Reported measurements

- RuO2 (Pa-3, powder): unit cell (lab-measured) a = 4.859 Å
- Hf0.5Ta0.5B (Pnma): unit cell (lab-measured) a = 6.303 Å, b = 3.157 Å, c = 4.795 Å
- Cu0.139Pt0.861 (Fm-3m): unit cell (lab-measured) a = 3.891 Å
- Fe3P4H12O20 (P21/c): unit cell (lab-measured) 9.61 Å³ per atom
- Ba2LaNbO6 (C2/m): unit cell (lab-measured) 16.10 Å³ per atom
- H9C6IBrNO (P21/c, 200 K): unit cell (lab-measured) 12.40 Å³ per atom
- P2H15C3N3O8 (P-1, 298 K): unit cell (lab-measured) 9.80 Å³ per atom
- Ca3Mn1.95Ru0.05O7 (Cmc21, orthorhombic n=2 Ruddlesden-Popper, Bb21m, Bb21m setting, 295 K): unit cell (lab-measured) a = 5.273 Å, b = 5.266 Å, c = 19.502 Å
- YbPO4 (I41/amd): unit cell (lab-measured) a = 6.809 Å, c = 5.964 Å
- CuAgS (Cmc21, 298 K): unit cell (lab-measured) a = 4.059 Å, b = 6.617 Å, c = 7.967 Å, 17.83 Å³ per atom
- PbSe (Fm-3m, powder): unit cell (lab-measured) a = 6.13 Å
- Hf2Te2P (R-3m, powder): unit cell (lab-measured) a = 3.795 Å, c = 29.14 Å
- RuRh (P63/mmc): unit cell (lab-measured) a = 2.709 Å, c = 4.309 Å
- KLi3B4O8 (R-3, 296 K): unit cell (lab-measured) a = 9.211 Å, c = 19.705 Å, 10.05 Å³ per atom
- NiAs2 (Pnnm): unit cell (lab-measured) a = 4.758 Å, b = 5.795 Å, c = 3.545 Å, 16.29 Å³ per atom
- H4C2O (P21/c, 100 K): unit cell (lab-measured) 8.99 Å³ per atom
- BaNiO2 (Cmcm): unit cell (lab-measured) a = 5.73 Å, b = 9.2 Å, c = 4.73 Å, 15.58 Å³ per atom
- H8C6N2O (P21/c, 293 K): unit cell (lab-measured) 9.62 Å³ per atom
- KDyP4O12 (C2/c): unit cell (lab-measured) 13.05 Å³ per atom
- Co0.5Zn0.5Fe2O4 (Fd-3m, 295 K): unit cell (lab-measured) a = 8.405 Å
- NiS1.32Se0.68 (Pa-3, 12 K): unit cell (lab-measured) a = 5.762 Å
- SrP2 (P21/c): unit cell (lab-measured) a = 6.12 Å, b = 11.818 Å, c = 7.441 Å
- Ba2AlH7 (C2/c): unit cell (lab-measured) 14.09 Å³ per atom
- MgH4C4O6 (I222, 273 K): unit cell (lab-measured) a = 5.171 Å, b = 9.359 Å, c = 11.765 Å, 9.49 Å³ per atom